Ga0.832In0.168As0.134Sb0.866's band gap is around 0.56 eV. The band gap of Ti₃GaO is 0 eV, as it is metallic. InGaZnO₄ has a band gap of about 3.5 eV. RbGaGeS₄ possesses a band gap of about 3.26 eV.